Reported measurements

In the laboratory, NaMgH3 (Pnma) shows a unit cell of a = 5.465 Å, b = 7.694 Å, c = 5.412 Å, 11.38 Å³ per atom.
According to lab measurements, Bi4Br3IO4 (P4/nmm) has a unit cell of a = 3.93 Å.
According to lab measurements, AgAuF6 (R-3) has a unit cell of a = 5.283 Å, c = 15.053 Å.
According to lab measurements, CaBPO5 (P3221, powder) has a unit cell of a = 6.684 Å, c = 6.616 Å.
In the laboratory, InGaZn4O7 (P63/mmc) shows a unit cell of a = 3.285 Å, c = 32.906 Å.
In the laboratory, MnPS1.5Se1.5 (C2/m) shows a unit cell of b = 10.699 Å, c = 6.988 Å.
In the laboratory, Ba8Cu14Ge6P26 (Pm-3n, powder, type-I clathrate, disordered Cu/Ge/P framework, 300 K) shows a unit cell of a = 10.095 Å.
In the laboratory, Os0.90Pt0.10 (P63/mmc) shows a unit cell of a = 2.736 Å, c = 4.325 Å.
According to lab measurements, LiPb (R-3m) has a unit cell of a = 4.987 Å, c = 6.188 Å, 22.21 Å³ per atom.
According to lab measurements, Cs2CuBr4 (Pnma) has a unit cell of a = 10.168 Å, b = 7.954 Å, c = 12.914 Å, 37.30 Å³ per atom.
According to lab measurements, C14H6AgN7O3 (Cm, 160 K) has a unit cell of 12.34 Å³ per atom.
In the laboratory, SbS2NCl6 (Immm) shows a unit cell of a = 7.07 Å, b = 7.976 Å, c = 9.299 Å, 26.22 Å³ per atom.
In the laboratory, TlNi2Se2 (I4/mmm) shows a unit cell of c = 13.41 Å.
According to lab measurements, TlCuSe (P4/nmm) has a unit cell of a = 4.087 Å, c = 8.195 Å.
In the laboratory, TlB3O5 (P212121) shows a unit cell of a = 5.21 Å, b = 8.248 Å, c = 10.206 Å, 12.18 Å³ per atom.
According to lab measurements, LaNi4Mn (P6/mmm, 20 K) has a unit cell of a = 5.069 Å, c = 4.053 Å.
According to lab measurements, CeIrIn5 (P4/mmm) has a unit cell of a = 4.674 Å, c = 7.501 Å.
In the laboratory, Ti4O7 (P-1) shows a unit cell of 10.57 Å³ per atom.
According to lab measurements, Na3SbS4 (P-421c) has a unit cell of a = 7.165 Å, c = 7.29 Å, 23.39 Å³ per atom.
According to lab measurements, Cs2SO4 (Pnma) has a unit cell of a = 8.218 Å, b = 6.244 Å, c = 10.916 Å, 20.00 Å³ per atom.
In the laboratory, Co2MoB4 (Immm, 293 K) shows a unit cell of a = 3.013 Å, b = 3.072 Å, c = 12.524 Å.
In the laboratory, Ag3RuO4 (P4122, 293 K) shows a unit cell of a = 7.008 Å, c = 8.652 Å, 13.28 Å³ per atom.
According to lab measurements, Cr2S3 (R-3, powder) has a unit cell of a = 5.936 Å, c = 16.669 Å.
According to lab measurements, NbBr4 (C2/m, powder, 298 K) has a unit cell of b = 7.182 Å.